The band gap of CuLaPbS₃ (1.5 eV) is narrower than that of CuGa₃S₅ (2.4 eV).

The accepted value for the band gap of CsLaGeS₄ is approximately 3.6 eV.

Manganese thiogallate ($E_g$ = 3.47 eV) is a wide-gap material.

The valence and conduction bands of Na₂Ga₂GeS₆ are separated by 3.29 eV.

Bi2Te1.584S1.416 is a narrow-gap material. Its band gap is around 0.2 eV.